Band gap
- Pb: 0 eV
- Pb2Rh: 0 eV
- Pb19As26S58: 1.59 eV
- Pb0.4Ca0.3Sr0.3MoO4: 3.4 eV
- Pb14As6S23: 1.38 eV
- Pb0.97Ge0.03Se: 0.25 eV
- BaPb0.75Bi0.25O3: 0 eV
- Pb4SCl6: 2.5 eV
- PbTe0.45Se0.35S0.2: 0.34 eV
- Pb9As4S15: 1.6 eV